| Crystal | $E_g$ (eV) |
|---|---|
| AgBiO₃ | 0.87 |
| Ho₄O₄Se₃ | 1.34 |
| Bi₄Br₃IO₄ | 2.02 |
| LaScO₃ | 6.0 |
| CsCa₂Nb₃O₁₀ | 3.65 |
| Bi₂O₃ (α) | 2.85 |